{"formula": "GaSe (R3m, film, 10 K): Near-edge (bound-exciton-like) photoluminescence peak energy at 10 K under 0.70% biaxial tensile strain in the (0001) plane, down from 2.045 eV in the unstrained crystal", "source": "experimental", "value [eV]": 1.84}
{"formula": "Sn (I41/amd): Work function (vacuum level minus Fermi level) of a sputter-cleaned polycrystalline white tin surface, from the photoemission onset, which favours the lowest-work-function facets; uncertainty 0.19 eV", "source": "experimental", "value [eV]": 4.14}
{"formula": "LiGaS2 (Pna21): Activation energy for thermal quenching of the blue (425 nm) sulfur-vacancy luminescence in LiGaS2, that is, the barrier from the vacancy's relaxed excited state to non-radiative decay (not a formation energy)", "source": "experimental", "value [eV]": 0.35}
{"formula": "CuSbS2 (Pnma, nanostructure): Indirect optical gap of CuSbS2 platelets thinned to 1-5 nm, lower than the 1.51 eV of platelets 25-50 nm thick in the same study (the value is the gap itself, not the shift)", "source": "experimental", "value [eV]": 1.44}